Some typical values of the bandgap are 1.92 eV for RbTaGeS₅, 2.74 eV for rubidium germanium tribromide, 3.8 eV for RbWTaO₆, 1.94 eV for Rb₂Gd₄Cu₄S₉, 4.4 eV for Rb₂Ba(MoO₄)₂, 1.62 eV for RbTb₂CuSe₄, 1.58 eV for RbAgSe₄, 4.84 eV for Rb₃Na(MoO₄)₂, 0 eV for Re₂Zr and 0 eV for TaReSi.